Laboratory data

composition & method & melting point [K] \\
\hline
NaI (Fm-3m) & experiment & 933 \\
CS2 (Cmce) & experiment & 162 \\
SrZrO3 (Pm-3m) & experiment & 2920 \\
ScAg (Pm-3m, polycrystal) & experiment & 1520 \\
CrB2 (P6/mmm, roughly) & experiment & 2470 \\
C23H12F3NO6S4 (P-1) & experiment & 524 \\
AgBiS2 (Fm-3m) & experiment & 1070 \\
CrSi2 (P6422) & experiment & 1710 \\
La2O3 (Im-3m) & experiment & 2580 \\
CuBa (P63/mmc) & experiment & 843 \\
Li2O (Fm-3m) & experiment & 1700 \\
TlPbI3 (Cmcm, powder) & experiment & 618 \\